Consider BaSiN₂, which has a band gap of 4.1 eV. Zn0.9Ga0.1N0.1O0.9 ($E_g$ = 2.82 eV) is a semiconductor. With a band gap of 4.0 eV, Y₃Si₅N₉O is a wide-gap material. The conduction band of Na₂H₃C₃N₃O₄ lies about 5.06 eV above its valence band. BaZrN₂'s band gap is 1.97 eV. Going from calcium nitride (Ca₃N₂) to Zr2.86N3.52O0.48, the band gap rises from 1.55 eV to 1.75 eV. With a band gap of 1.55 eV, tin(IV) nitride is a semiconductor. Zn₂PN₃ exhibits a band gap of about 3.7 eV. Ti₂AlN has a band gap of 0 eV. It is a metal.